The bandgap is 5.3 eV for La2O2SO4, 2.3 eV for Tl2GeS3, 1.28 eV for Li2MnSn3S8, 1.94 eV for Rb2Gd4Cu4S9, 0 eV for thorium monosulphide and 1.3 eV for bismuth sulfide.